Some typical values of the band-gap energy are 2.57 eV for CuLa3GeS7, 0 eV for LaIrSi, 4.3 eV for lanthanum orthotellurate, 0 eV for LaAl2Ge2, 0 eV for lanthanum molybdenum sulfide, 0 eV for lanthanum platinum borocarbide, 4.7 eV for BaLa2ZnO5, 3.8 eV for lanthanum dititanate (La2Ti2O7), 0 eV for La4Bi3 and 8.7 eV for lanthanum(III) phosphate.